The bandgap of AgIn0.95Sn0.05O2 is 2.05 eV.

The conduction band of GeFe₂O₄ lies around 2.3 eV above its valence band.

What is the bandgap of RbZn₂BBr₂O₃? It is 5.79 eV.

The conduction band of CeClO lies 3.05 eV above its valence band.

Ba₂CoWO₆ and Na₂Ta₄O₁₁ have bandgaps of 2.46 and 4.3 eV, respectively.

Another example is Ni₃V₂O₈, with a bandgap of 2.29 eV.

Another example is Ti0.95Sb0.05O2, with a bandgap of 3.1 eV.

Sr₃GeOS₄ exhibits a bandgap of about 4.1 eV.

It takes 1.7 eV to lift an electron across the bandgap of AgRhO₂.